composition	shear modulus (experimental) [GPa]
Mn3Al2(SiO4)3 (Ia-3d)	96